The accepted value for the bandgap of La₂MoO₆ is 3.65 eV.

The bandgap of MnS₂ is 2.0 eV.